CuInS0.4Se1.6
Energy gap: 0.99 eV

VS₄
Energy gap: 1.0 eV

Li₂Mg₂Ge₂S₆
Energy gap: 3.18 eV

RbTaGeS₅
Energy gap: 1.92 eV